Values from experiment

Q: What linear thermal expansion coefficient has been measured for P (Cmce, powder, A17 orthorhombic, along a, 298 to 750 K)?
A: 6.46 10⁻⁶/K.

Q: What linear thermal expansion coefficient has been measured for Co0.3Ni0.7Zr2 (I4/mcm, 303 to 573 K)?
A: 14.3 10⁻⁶/K.

Q: What linear thermal expansion coefficient has been measured for TlInSe2 (I4/mcm, along c, 290 K)?
A: 4 10⁻⁶/K.

Q: What linear thermal expansion coefficient has been measured for Ti2InC (P63/mmc, polycrystal, 300 to 1273 K)?
A: 9.5 10⁻⁶/K.